The forbidden gap of SnS is approximately 1.08 eV.

For CsSn0.28Ge0.72Br3, the forbidden gap is approximately 2.3 eV.